## YRuO3 (Pnma, temperature dependence of resistivity)
Measured results
band gap: 0.07 eV

## Cu2ZnGeSe4 (I-4, film, kesterite, cyclic voltammetry)
Measured results
band gap: 1.35 eV

## PbPS3 (P21/c)
Measured results
band gap: 2.6 eV

## NiPS3 (C2/m, monoclinic layered, spectroscopic ellipsometry)
Measured results
band gap: 1.8 eV